Table 7. Gap of some solids
Material	E_g (eV)
cesium antimony iodide (Cs₃Sb₂I₉)	2.04
Cu₇GeSe₅I	1.37
Ba0.999Eu0.001ClI	6.26
CuTe₂I	1.2
cesium iodate (CsIO₃)	4.2
Pb3.0SBr1.2I2.8	2.26
rubidium iodide (RbI)	6.1
AgI (wurtzite)	3.0
cobalt(II) iodate (Co(IO₃)₂)	3.7
BiOBr0.625I0.375	1.84